PbBi₄Te₇ possesses a bandgap of around 0.2 eV. Another example is Cs₄PbCl₆, with a bandgap of around 4.37 eV. Consider Pb₂V₃Se₅O₁₈, which has a bandgap of 3.14 eV. The accepted value for the bandgap of Ag₂PbGeS₄ is 1.68 eV. Elemental lead (Pb) is metallic, so its bandgap is 0 eV. The bandgap of Pb₂BO₃Br is 3.33 eV. The bandgap in barium orthoplumbate amounts to 1.7 eV. Pb0.67La0.22TiO3's bandgap is 3.26 eV. PbGa₄S₇ and CsPb₂Br₅ have bandgaps of 3.08 and 3.4 eV, respectively.